UPtGa5
Bandgap: 0 eV

Tl2InGaTe4
Bandgap: 0.88 eV

Y3GaS6
Bandgap: 2.88 eV

GaF3
Bandgap: 9.8 eV

LaGa2
Bandgap: 0 eV

BaGa2SiSe6
Bandgap: 2.88 eV